Reported measurements

[measured] Fe2TeO6 (P42/mnm, powder, for Fe, 4.2 K): ordered moment = 4.19 μB
[measured] CaCo2P2 (I4/mmm, powder, collapsed tetragonal, for Co): ordered moment = 0.32 μB
[measured] TbMnSi (Pnma, at 2 K, by neutron diffraction, on a powder, for Tb): ordered moment = 8.63 μB
[measured] HoCoC2 (Amm2, powder, for Ho, 1.7 K): ordered moment = 6.6 μB
[measured] YNi3 (R-3m, for Ni): ordered moment = 0.065 μB
[measured] Ba2NiMoO6 (Fm-3m, powder, for Ni): ordered moment = 2.04 μB
[measured] Pb2CoTeO6 (P21/c, powder, monoclinic ordered double perovskite, for Co, 5 K): ordered moment = 2.43 μB
[measured] YFe10Mo2 (I4/mmm, for Fe, 6 K): ordered moment = 1.8 μB
[measured] DyAl2 (Fd-3m, for Dy): ordered moment = 9.1 μB
[measured] SrMnO3 (C2221, at a low temperature, by neutron diffraction, on a powder, for Mn): ordered moment = 2.27 μB
[measured] Ba2YRuO6 (Fm-3m, at 1.8 K, by polarised neutron scattering, on a powder, for Ru): ordered moment = 2.05 μB
[measured] NdRuSi (P4/nmm, for Nd): ordered moment = 2.81 μB
[measured] Co3O4 (Fd-3m, powder, spinel, for Co, 4.2 K): ordered moment = 3.26 μB
[measured] Fe4N (Pm-3m, at the cube corner, the larger of two, by neutron diffraction, for Fe): ordered moment = 2.98 μB
[measured] LiV(GeO3)2 (P21/c, roughly, by neutron diffraction, for V): ordered moment = 1.14 μB
[measured] Fe2AlB2 (Cmmm, powder, for Fe, 2 K): ordered moment = 1.19 μB